CeNiSi2 is a metal ($E_g$ = 0 eV).

LuPd2Si2 has no band gap: it is a metal.

The band gap of iron monosilicide is 0.06 eV.

How wide is the band gap in silicon (Si)? It's about 1.12 eV.

The band gap of Sc5Si3 is 0 eV, as it is metallic.

Take the band gap of Cu2MgSiS4 to be 3.2 eV.